Values from experiment

## Eu(AlGa)2 (I4/mmm): Néel temperature (antiferromagnetic order of Eu) with Ga on all of the Al (4d) sites, the isostructural end member EuGa4; against 19.0 K in ordered EuGa2Al2
Measured results
value: 16.2 K

## VCo2Sn (Fm-3m): Ferromagnetic Curie temperature of Co2VSn with no V replaced by Ti (x = 0 end of Co2V1-xTixSn)
Measured results
value: 95 K